YbPd₂Si₂ is metallic, so its gap is 0 eV.

The gap of YbAl₂ is 0 eV, as it is metallic.

YbAlB₄ is metallic, so its gap is 0 eV.

The accepted value for the gap of Yb(MnSb)₂ is about 0.4 eV.